Values from experiment

When ThCo2Ge2 (I4/mmm, powder) is measured, the unit cell is a = 4.109 Å, c = 9.934 Å. Researchers measured Nd2ReO5 (P4/n, tetragonal, staggered Re2O8 dimers, 300 K) and found that its unit cell is a = 8.726 Å, c = 5.819 Å.